LaIr5 is a metal ($E_g$ = 0 eV).

Bi2Ir has a band gap of 0 eV. It is a metal.

Ce2IrIn8 is a metal ($E_g$ = 0 eV).

Mg10Ir19B16 has a band gap of 0 eV. It is a metal.

IrTi is a metal, with no band gap.

The band gap of Ir4Sc5Si10 is 0 eV, as it is metallic.